Band-gap energy
- Ag0.5Ga0.5Ge0.5Se2: 1.86 eV
- copper gallium disulfide: 2.43 eV
- In0.82Ga0.18As: 0.54 eV
- CuGaS0.5Se1.5: 1.87 eV